Table 3. Forbidden gap of some solids
Material	$E_g$ (eV)
iron(II) sulfide	0.1
EuCu3Fe4O12	0.12
La4FeSb2S10	1.0
Co2FeGa	0